Gd₃Al₅O₁₂ has a band gap of approximately 5.87 eV.

The band gap of UAl₃Ni₂ is 0 eV, as it is metallic.